The energy gap is 0 eV for Pd₃Te, 0.22 eV for SrPd₃O₄, 0 eV for Pd₂Se, 0 eV for LaPdSi₃, 0.7 eV for palladium disulfide and 0 eV for Pd₂ZrIn.